Energy gap
- thallium lead iodide: 2.3 eV
- C8H22N2OBi2I8: 1.91 eV